Table 2. Band gap of some solids
Material	$E_g$ (eV)
LuRhO₃	2.2
LuIn₃	0